The conduction band of BiI0.3Br0.7 lies around 0.2 eV above its valence band. What is the forbidden gap of Bi2OS2? It is 0.99 eV. The accepted value for the forbidden gap of Bi(SbTe2)3 is around 0.17 eV. Consider AgBiI4, which has a forbidden gap of about 1.72 eV. For Mn(BiTe2)2, Eg = 0.17 eV. Pb7Bi4Se13 has a forbidden gap of around 0.29 eV. What is the forbidden gap of Ba2As1.25Bi0.75Se5? It is 1.37 eV. BiOI is known to have a forbidden gap of about 1.79 eV. CaPd2Bi2 has no forbidden gap: it is a metal. PbBiO2Cl is a semiconductor with a forbidden gap of around 2.55 eV.